Ir₃Y is a metallic conductor, and has no band gap. YCo₂ is a metal (E_g = 0 eV).